## C9H8S (P-1, 100 K)
Lab-measured results
unit cell: 9.5 Å³ per atom

## Ni2Ta9S6 (P-62m)
Lab-measured results
unit cell: a = 10.13 Å, c = 3.37 Å

## Y4CoB13 (P4/mnc)
Lab-measured results
unit cell: a = 7.1 Å, c = 7.97 Å, 11.2 Å³ per atom

## LaZnAsO (P4/nmm, powder)
Lab-measured results
unit cell: a = 4.1 Å, c = 9.08 Å

## CuHgSeCl (Pbam)
Lab-measured results
unit cell: a = 6.94 Å, b = 12.76 Å, c = 4.25 Å, 23.5 Å³ per atom

## C6H9O2N2Cl (C2/c, 220 K)
Lab-measured results
unit cell: 9.2 Å³ per atom

## InN (P63mc)
Lab-measured results
unit cell: a = 3.53 Å, c = 5.69 Å, 15.4 Å³ per atom

## TiO2 (I41/amd, 298 K)
Lab-measured results
unit cell: a = 3.79 Å, c = 9.52 Å, 11.4 Å³ per atom

## AlH18C4N10O3F5 (Pc, 173 K)
Lab-measured results
unit cell: 8.8 Å³ per atom

## Cs4Mn(BiCl6)2 (R-3m, nanostructure)
Lab-measured results
unit cell: a = 7.54 Å, c = 37.16 Å

## Na2P3H27N8 (P21/m, 123 K)
Lab-measured results
unit cell: 10.2 Å³ per atom

## CePdTl (P-62m)
Lab-measured results
unit cell: a = 7.84 Å, c = 3.96 Å

## Fe0.55Co0.45Sn (P6/mmm, 300 K)
Lab-measured results
unit cell: a = 5.29 Å, c = 4.37 Å

## SmCuAs2 (P4/nmm, powder)
Lab-measured results
unit cell: c = 9.94 Å

## Ni0.52Pd0.48 (Fm-3m)
Lab-measured results
unit cell: a = 3.73 Å

## C3H5N4S (P-1, 296 K)
Lab-measured results
unit cell: 10.9 Å³ per atom

## Cr0.95Mo0.05Si2 (P6222, 96% dense)
Lab-measured results
unit cell: a = 4.44 Å, c = 6.37 Å

## TbTaO4 (P2/c, powder, 300 K)
Lab-measured results
unit cell: b = 5.49 Å

## Sn2Ru (I4/mcm)
Lab-measured results
unit cell: a = 6.39 Å, c = 5.69 Å, 19.4 Å³ per atom

## PrCoO3 (Pnma, powder, 295 K)
Lab-measured results
unit cell: a = 5.34 Å, b = 7.57 Å, c = 5.37 Å

## BaPt4Ge12 (Im-3, powder, 295 K)
Lab-measured results
unit cell: a = 8.68 Å

## YbNi2 (Fd-3m, cubic MgCu2 type Laves phase)
Lab-measured results
unit cell: a = 7.09 Å

## K3Al2As3O12 (Pna21, 100 K)
Lab-measured results
unit cell: a = 8.79 Å, b = 17.44 Å, c = 8.66 Å, 16.6 Å³ per atom

## Fe(ReO4)2 (P-3m1, 295 K)
Lab-measured results
unit cell: c = 6.13 Å